Band gap
- CeZn3P3: 0.37 eV
- CrPS4 (C2): 2.0 eV